Table 6. Band gap of some solids
Material	$E_g$ (eV)
RbHgSbSe₃	1.75
K₂Hg₃Ge₂S₈	2.7
CsHgSbSe₃	1.65
BaHgSnSe₄	1.98
Tl₂Hg₃Te₄	0.9
Hg₄Na	0
In0.8Ga1.2HgSe4	1.89
CsHgGdSe₃	2.54
Hg₂Mg	0
K₂Hg₃Sn₂S₈	2.4